RbI possesses a gap of approximately 6.1 eV. Rb6Ta4S25 and Rb2Au2Cd2S4 have gaps of 2.35 and 2.81 eV, respectively. With a gap of 3.3 eV, Rb2Te is a wide-gap material. Another example is RbGaGeS4, with a gap of approximately 3.26 eV. The accepted value for the gap of Rb3Ti3P5O20 is 3.54 eV.